It takes about 3.4 eV to lift an electron across the band gap of Sb4Cl2O5.

It takes around 0.16 eV to lift an electron across the band gap of FeNiSb6.